Laboratory data

composition	unit cell (experimental)
LaAl3Ni2 (Cmcm)	a = 10.17 Å, b = 7.83 Å, c = 5.14 Å, 17.1 Å³ per atom
BaLi2P2O7 (C2/c, 293 K)	12.8 Å³ per atom
UMnC2 (Pnma)	b = 3.17 Å, c = 10.74 Å
GaNi (Pm-3m)	a = 2.89 Å, 12.1 Å³ per atom